How wide is the band gap in AgIn5S8? It's 1.8 eV. Take the band gap of bismuth(III) sulfide to be around 1.3 eV. SnS1.88Se0.12 is characterized by a band gap of 2.01 eV. CsGaS3's band gap is approximately 2.78 eV. Cd2GaAgS4 is known to have a band gap of about 2.28 eV. HgBi2S4 has a 1.41 eV band gap.